Tm has a gap of 0 eV. It is a metal.

TmTe has a gap of around 0.3 eV.

What is the gap of TmVO4? It is approximately 3.7 eV.

What is the gap of Bi6Tl3? It has none, as it is a metal.

Tl2SnS3 exhibits a gap of 1.44 eV.

Tl6SeI4's gap is around 1.86 eV.